Table 4. Band gap of some solids
Material	$E_g$ (eV)
Zn2BHO4	5.33
TiH2	0
RbH	4.91
NaH4C3N3O4	5.06